For RbWTaO6, E_g = 3.8 eV.

RbF has a band gap of 10.3 eV.

The valence and conduction bands of Rb3Sb2Br9 are separated by 2.48 eV.

For RbHfCuSe3, the band gap is about 1.2 eV.

RbCdCO3F is an insulator. Its band gap is 5.35 eV.

RbMoO3(IO3) has a 3.1 eV band gap.